Band gap
- Rb₂PtI₆: 1.33 eV
- BaSbPt: 0 eV